Going from GaP0.2As0.8 to ZnGeGaN₃, the band gap rises from 1.65 eV to 3.03 eV.

FeTa₃S₆ is metallic, so its band gap is 0 eV.

For YFe₂Ge₂, the band gap is zero.

The band gap of PbFe0.5Nb0.5O3 is approximately 2.67 eV.

The band gap of Na(FeSb₃)₄ is 0 eV, as it is metallic.

Take the band gap of FeP₂ to be about 0.37 eV.

Going from GeFe₂O₄ to Y₃Fe₅O₁₂, the band gap rises from 2.3 eV to 2.8 eV.

FeZnMo₃O₈ is a semiconductor. Its band gap is around 1.2 eV.